Experimental results

[measured] HgN3 (P21/c): unit cell = b = 12.591 Å
[measured] C13H8Cl2O (C2/c, 164 K): unit cell = 11.37 Å³ per atom
[measured] C2HON2Cl (C2/c, 295 K): unit cell = 13.65 Å³ per atom
[measured] InCuTe2 (I-42d, polycrystal): unit cell = a = 6.193 Å, c = 12.423 Å
[measured] SrSn2Pt (Cmcm): unit cell = a = 4.626 Å, b = 19.328 Å, c = 4.58 Å
[measured] Cs2CdI4 (P21/m): unit cell = 48.51 Å³ per atom
[measured] KSmF4 (Pnma): unit cell = a = 6.24 Å, b = 3.73 Å, c = 15.57 Å, 15.10 Å³ per atom
[measured] H5C4BrN2O (P-1, 293 K): unit cell = 11.53 Å³ per atom
[measured] Li4NpO5 (I4/m, powder, 298 K): unit cell = a = 6.7 Å, c = 4.42 Å
[measured] PrSc3B4O12 (C2/c): unit cell = 11.00 Å³ per atom
[measured] HfTiO4 (Pbcn, ceramic, columbite-type (alpha-PbO2), disordered cations, 300 K): unit cell = a = 4.746 Å, b = 5.558 Å, c = 5.038 Å
[measured] Rb2ZnBr4 (Pna21): unit cell = a = 9.728 Å, b = 13.38 Å, c = 7.666 Å, 35.64 Å³ per atom
[measured] Na2CrO4 (Cmcm): unit cell = a = 5.862 Å, b = 9.251 Å, c = 7.145 Å, 13.84 Å³ per atom
[measured] CaAg (Cmcm): unit cell = a = 4.058 Å, b = 11.457 Å, c = 4.654 Å, 27.05 Å³ per atom
[measured] Ca4Fe9O17 (C2, powder): unit cell = a = 10.442 Å, b = 6.024 Å, c = 11.368 Å
[measured] Y2Ni7 (R-3m, 3-layer polytype, polycrystal): unit cell = a = 4.938 Å, c = 36.189 Å
[measured] Co1.3MnGa1.7 (F-43m): unit cell = a = 5.831 Å
[measured] Hf5Ga3 (P63/mcm, powder): unit cell = a = 7.96 Å, c = 5.678 Å
[measured] C9H9NO4 (P-1, 294 K): unit cell = 9.83 Å³ per atom
[measured] Mn3O4 (I41/amd, film): unit cell = a = 5.766 Å, c = 9.416 Å
[measured] MnSb2O6 (P321): unit cell = a = 8.805 Å, c = 4.723 Å, 11.75 Å³ per atom
[measured] LiSnPd2 (Fm-3m): unit cell = a = 6.264 Å, 15.36 Å³ per atom
[measured] Y4AlSiNO8 (P21/c, powder, 300 K): unit cell = a = 7.449 Å, b = 10.393 Å, c = 11.056 Å
[measured] Eu2Pd2In (C2/c): unit cell = c = 8.236 Å